SiC (F-43m, film, 295 K): piezoresistance coefficient π12 (relative change of the resistivity along [100] per unit of tensile stress along [010]; positive means that it rises) of a p-type single-crystal 3C-SiC film on Si(100), at room temperature by measurement -> value -1.4 × 10⁻¹¹ per Pa
SiC (F-43m, film, 295 K): piezoresistance coefficient π44 (off-diagonal resistivity, as a fraction of the unstressed resistivity, per unit of shear stress in the cube axes, tension being positive) of a p-type single-crystal 3C-SiC film on Si(100), at room temperature by measurement -> value 18.1 × 10⁻¹¹ per Pa